NbO2
Forbidden gap: 0.88 eV

Ga2O3 (β)
Forbidden gap: 4.85 eV

Bi5O7I
Forbidden gap: 2.59 eV

YbAlO3
Forbidden gap: 5.0 eV

Y3Si5N9O
Forbidden gap: 4.0 eV

Sr2YNbO6
Forbidden gap: 3.9 eV